What is the band gap of LiBO2? It is 7.56 eV. AlBMo is a metallic conductor, and has no band gap. The band gap in B2O3 amounts to 9.0 eV. What is the band gap of B6Si? It is approximately 0.5 eV.